Table 9. Energy gap of some solids
Material	E_g (eV)
FeCr₂O₄	2.5
TlFeSe₂	0.68
FeAsS	0.78
URhGa	0
Y₃Ga₅O₁₂	6.6
ZnGeGaN₃	3.03
Ga₅V₂	0
CuGaTe₂	1.23
BaGa₄Se₇	2.64
PuGa₃	0